PdS₂ has a band gap of about 0.7 eV. Hf₃SeS₅ is characterized by a band gap of 1.73 eV.